SrCaTa2(NO2)2's band gap is 2.35 eV. Distrontium stannate (Sr2SnO4) possesses a band gap of about 4.6 eV. For strontium niobium oxynitride (SrNbO2N), the band gap is around 1.8 eV. Li2SrMn2N2 is a metal, with no band gap. The band gap in Sr2InO3CuS amounts to approximately 2.29 eV. SrMg3SiN4 has a band gap of 3.9 eV. For Sr1.31Pb0.69GeSe4, Eg = 1.65 eV. Another example is Sr2Co(BO3)2, with a band gap of 3.5 eV. SrCdGeS4 is a semiconductor. Its band gap is 2.6 eV. The valence and conduction bands of distrontium magnesium disilicate (Sr2MgSi2O7) are separated by about 7.0 eV.